Table 4. Energy gap of some solids
Material	Eg (eV)
Nb₃In	0
NbN0.8	0
lanthanum niobate	4.35
niobium(IV) carbide	0
niobium-germanium	0
Nb₂Sn₂O₇	2.3
nickel niobate (NiNb₂O₆)	2.2
scandium niobate	4.8
Nb₂SnO₆	2.3
Cs₂Nb₄O₁₁	3.7